Consider HgI₂ (tetragonal), which has a forbidden gap of 2.13 eV.

E_g(ZnHg₃S₂Cl₄) = 2.65 eV.

CdHgC₄(SN)₄ (E_g = 3.27 eV) is a wide-gap material.

The forbidden gap in Hg₂GeSe₄ amounts to about 1.17 eV.

How wide is the forbidden gap in mercury dibromide (HgBr₂)? It's 3.6 eV.

Another example is mercury chromium selenide (HgCr₂Se₄), with a forbidden gap of approximately 0.84 eV.

CsHgSbSe₃ is known to have a forbidden gap of 1.65 eV.

KHg₂ is a metal, with no forbidden gap.

The accepted value for the forbidden gap of mercury(I) iodide is 2.37 eV.

For RbHg, the forbidden gap is zero.